Table 6. Band gap of some solids
Material	$E_g$ (eV)
LaCl₃	7.0
La₂CoIrO₆	0.26
LaNbO₄	4.35
LaSbSe₂O	1.0
LaWN₃	1.2
LaCrSb₃	0
La₅Ti₂CuS₅O₇	1.9
LiLaMgWO₆	3.7
La₂O₃	6.0
La₃NbO₇	3.9